## As2Se3 (P21/c, at 298 K, by fluorine combustion calorimetry)
Experimental results
formation enthalpy: -85.9 kJ/mol

## MgNi2 (P63/mmc)
Experimental results
formation enthalpy: -55.26 kJ/mol

## NaI (Fm-3m, 298 K)
Experimental results
formation enthalpy: -287.9 kJ/mol

## N2H4O3 (Pmmn)
Experimental results
formation enthalpy: -366 kJ/mol